RuAsS and CuSm3GeS7 have gaps of 1.2 and 2.29 eV, respectively.

CuBiS2 has a wider gap (1.65 eV) than Pb0.8Sn0.2S (1.22 eV).

Another example is La3Ge2S8I, with a gap of 3.1 eV.

Sulfur (S) possesses a gap of approximately 2.6 eV.